$E_g$(SnZrSe3) = 1.07 eV. It takes approximately 3.1 eV to lift an electron across the band gap of barium stannate (BaSnO3). SnS1.4Se0.6 is characterized by a band gap of around 1.65 eV. The band gap of Li2ZnSnSe4 is about 2.0 eV. Nb5GaSn2 is a metal ($E_g$ = 0 eV). For rubidium hexachlorostannate (Rb2SnCl6), the band gap is about 4.42 eV. The band gap of tritin tetraoxide is about 2.9 eV. Cs2SnS14 ($E_g$ = 2.44 eV) is a semiconductor. The accepted value for the band gap of Na2Ga2SnS6 is about 2.29 eV. Pb0.83Sn0.17Se is known to have a band gap of approximately 0.11 eV.